Some typical values of the energy gap are 2.13 eV for InBr and 2.41 eV for HgGaInS4.